Measured properties

- PbTe0.9945I0.0055 (Fm-3m, diffuse reflectance (DRIFTS), 295 K): optical gap (experimental) 0.4 eV